| Material | Band gap (eV) |
|---|---|
| RbCuZrSe3 | 0.95 |
| ZrNb6 | 0 |
| Tc2Zr | 0 |
| Rb2ZrCl4Br2 | 3.78 |
| GeZr3 | 0 |
| Zr2SC | 0 |
| Zr3Al2 | 0 |
| ZrO2 | 5.8 |
| ZrGeTe4 | 0.5 |
| CsZr0.5W1.5O6 | 3.5 |